Consider Ge30P16Te8, which has a band gap of 0.62 eV. It takes around 1.34 eV to lift an electron across the band gap of LiCu3TiTe4. For Cd3In2Te6, the band gap is approximately 1.16 eV. RhTeCl's band gap is 0.7 eV. Take the band gap of Bi2Te1.584S1.416 to be 0.2 eV. BiPdTe is a metal ($E_g$ = 0 eV). Cd0.9432Zn0.0568Te is a semiconductor with a band gap of about 1.55 eV. UTeO is a metal ($E_g$ = 0 eV). The band gap is 3.59 eV in CdMoTeO6, against 0.22 eV in Bi2Te2S.